Band gap
- Ba₂YGaTe₅: 1.08 eV
- Ba2As2S4.8Se0.2: 1.92 eV